Values from experiment

According to lab measurements, TeO2 (P41212) has a formation enthalpy of -321.9 kJ/mol.